Mg₃P₂
Band gap: 1.6 eV

TlBiP₂S₆
Band gap: 1.81 eV

Cd3As1.32P0.68
Band gap: 0.23 eV

Mo₈P₅
Band gap: 0 eV

GaInP₂
Band gap: 1.9 eV

KB₃P₂S₁₀
Band gap: 3.49 eV

CeFe₄P₁₂
Band gap: 0.13 eV

SrZn₂P₂
Band gap: 1.7 eV

LiEuPSe₄
Band gap: 2.0 eV

CdP₄
Band gap: 1.0 eV